BaLa₂Ti₃O₁₀ has a band gap of around 3.33 eV. For BaMo₆Se₈, the band gap is zero. Another example is barium tantalum oxynitride (BaTaO₂N), with a band gap of 1.8 eV. Going from Ba₅In₄Te₄S₇ to barium titanium oxide, the band gap rises from 2.13 eV to 3.22 eV. What is the band gap of BaZr0.8Sn0.2O3? It is 4.5 eV. BaNbO₂N is a semiconductor whose band gap is approximately 1.7 eV. Ba₃Ir₄Ge₁₆ is a metal, with no band gap. Barium orthoplumbate possesses a band gap of 1.7 eV. Ba₃(VO₄)₂ is a wide-gap material whose band gap is around 3.8 eV.